PrMnO3 is known to have a band gap of around 1.0 eV.

Pr is a metal, with no band gap.